## NiB (Cmcm)
Measured results
Vickers hardness: 15.2 GPa

## GdB6 (Pm-3m, polycrystal, 96.7% dense)
Measured results
Vickers hardness: 18.9 GPa

## FeTiO3 (R-3, load 0.98 N)
Measured results
Vickers hardness: 6.86 GPa

## Pt0.779Rh0.221 (Fm-3m)
Measured results
Vickers hardness: 0.804 GPa